| composition | value [muB per atom], experimental |
|---|---|
| Mn3Ga (I4/mmm, 5 K): Net moment, averaged per atom, of Mn2.6Ga (0.4 Mn missing per formula unit, read by the authors as vacancies mainly on the 2b site) at 5 K in 5 T, not fully saturated; up from 0.26 in Mn3Ga | 0.36 |